For La4As3, the bandgap is zero.

Pb2As2S5 is a semiconductor. Its bandgap is 1.64 eV.

For Ba2AsSbSe5, $E_g$ = 1.43 eV.

NaAsSe2 and Mn3As2H26S8N10 have bandgaps of 1.87 and 2.46 eV, respectively.

How wide is the bandgap in trimagnesium diarsenide (Mg3As2)? It's about 2.6 eV.